Band gap
- manganese silicon nitride: 3.5 eV
- CaMnBi2: 0 eV
- Mg0.375Mn0.625GeN2: 2.7 eV
- manganese gallium sulfide (MnGa2S4): 3.47 eV
- manganese thiophosphate (MnPS3): 3.0 eV
- MnSb2Se4: 0.31 eV
- copper manganese tin selenide (Cu2MnSnSe4): 0.88 eV
- manganese selenide (MnSe): 2.5 eV
- LaOMnAs: 1.07 eV
- MnZnTe2: 2.0 eV